Values from experiment

| formula | value [at.% Cr], lab-measured |
|---|---|
| Al3Ni2 (P-3m1, polycrystal, 1273 K): Solid solubility limit of Cr in Al3Ni2 at 1000 °C: the phase takes up to about 2.5 at.% Cr (per cent of all atoms); the site that Cr occupies was not determined | 2.5 |